$E_g$(caesium bromide (CsBr)) = 7.3 eV. Consider caesium chloride (CsCl), which has an energy gap of 8.3 eV. CsPbBr0.3Cl2.7 has a 2.86 eV energy gap. Another example is CsAgCl2, with an energy gap of 4.17 eV. It takes 3.04 eV to lift an electron across the energy gap of Cs2PbI2Cl2. Cs2Tl2Cl6 is characterized by an energy gap of 2.5 eV.